Energy gap
- Gd3WO6Cl3: 3.65 eV
- Yb2O3: 4.9 eV
- Pb2Nb2Se4O15: 3.15 eV
- CuCrO2: 3.2 eV
- PbHfO3: 3.4 eV
- Cu2O: 2.1 eV